Some typical values of the band-gap energy are 0 eV for MoC0.5, 0 eV for Mo4P3, 4.2 eV for CsLiMoO4, 0 eV for DyMo6S8, 0 eV for Mo2N and 1.0 eV for Fe2Mo3O8.